Table 6. Band gap of some solids
Material	$E_g$ (eV)
URh2Ge2	0
RhMo	0
Ce2Ge5Rh3	0
RhTa	0
Pb2Rh	0
RhP2	1.0